The band gap of LaMg6Ga6S16 is 3.0 eV.

LGSe (LiGaSe2) possesses a band gap of 3.57 eV.

KGaSnS4 is a semiconductor. Its band gap is around 2.1 eV.

The band gap of PtGa2 is 0 eV, as it is metallic.

The accepted value for the band gap of KGaGeSe4 is approximately 2.32 eV.

Zn0.5Mg0.5Ga2O4 possesses a band gap of approximately 4.75 eV.